Na₂KSb is known to have a band gap of 1.0 eV. KLaTiO₄ exhibits a band gap of approximately 4.09 eV. What is the band gap of Hg₃K? It has none, as it is a metal. The band gap in potassium chloride (KCl) amounts to 8.5 eV. For KPb₂Br₅, E_g = 4.12 eV. For K₂Ag₂SnSe₄, the band gap is approximately 1.8 eV. KSF possesses a band gap of 9.6 eV. For K₂PdC₂, the band gap is around 2.55 eV. K₂ZnSe₂ exhibits a band gap of 3.4 eV. KBe₂BO₃F₂ is characterized by a band gap of 8.43 eV.